Eg(InAs) = 0.36 eV. How wide is the band gap in In2FeS3.6Se0.4? It's about 1.33 eV. It takes 1.32 eV to lift an electron across the band gap of CuIn5Se8. The valence and conduction bands of Ga0.6In1.4Se3 are separated by approximately 2.09 eV.